For yttrium orthovanadate (YVO₄), E_g = 3.7 eV.

The band gap is 3.43 eV in LiMgVO₄, against 0.2 eV in V₅O₉.

What is the band gap of trivanadium pentoxide (V₃O₅)? It is 0.62 eV.

Trivanadium silicide (V₃Si) has a band gap of 0 eV. It is a metal.

How wide is the band gap in K₂V₃O₈? It's 0.5 eV.